Hf0.75Nb0.25 is a metal, with no band gap. Consider KH₂PO₄, which has a band gap of 7.0 eV. Ca₅As₂(NH)₂ has a 2.01 eV band gap. Take the band gap of MnAs₃H₄S₆N to be approximately 2.08 eV. How wide is the band gap in Ba1.812H2.618Br? It's 3.1 eV. How wide is the band gap in H₄Pb₃C₄Br₄O₄? It's about 3.71 eV.